Laboratory data

Cu12As4S13 (I-43m) by measurement -> unit cell a = 10.17 Å
BaMnO3 (P63/mmc) by measurement -> unit cell a = 5.67 Å, c = 18.74 Å, 13.0 Å³ per atom
KRhF6 (R-3, powder) by measurement -> unit cell c = 7.36 Å
Na3InBi2 (P21/c) by measurement -> unit cell 30.2 Å³ per atom
BaAl2O4 (P6322) by measurement -> unit cell a = 5.22 Å, c = 8.78 Å, 14.8 Å³ per atom
V3H18C5Se6N2O21 (P1, 100 K) by measurement -> unit cell 10.8 Å³ per atom
Zn2Te3O8 (C2/c) by measurement -> unit cell a = 12.68 Å, b = 5.2 Å, c = 11.79 Å
SnS1.2Se0.8 (P-3m1, CdI2-type layered) by measurement -> unit cell a = 3.73 Å